CdIn₂S₄ is a semiconductor with a band gap of around 2.28 eV. UPd₂In is a metal ($E_g$ = 0 eV). NaIn0.9Fe0.1O2's band gap is 2.8 eV. $E_g$(In0.99Ga0.01As) = 0.41 eV. Hg₇InS₆Cl₅ has a band gap of 2.54 eV. Ga1.8In0.2O3 is a wide-gap material with a band gap of around 4.36 eV.